AgSb0.3Bi2.7S5
Bandgap: 0.6 eV

Sn2SbSe2I3
Bandgap: 1.22 eV

Cs2AgSbBr6
Bandgap: 1.64 eV

U3Sb4Co3
Bandgap: 0 eV